{"formula": "LaRhO3 (Pnma, powder): Sr fraction x on the La site at which bulk La1-xSrxRhO3 changes from orthorhombic to tetragonal as x rises", "source": "experimental", "value [Sr fraction x]": 0.4}